With a band gap of about 3.0 eV, BaZr0.84Fe0.16O3 is a semiconductor. For Ba₂FeBiS₅, the band gap is around 1.28 eV. Ferric oxychloride's band gap is about 1.9 eV. LaFe₄Sb₁₂ is a metal (E_g = 0 eV). Cadmium iron oxide (CdFe₂O₄) possesses a band gap of about 2.3 eV. The valence and conduction bands of Ca₃Fe₂Cl₂O₅ are separated by about 2.08 eV.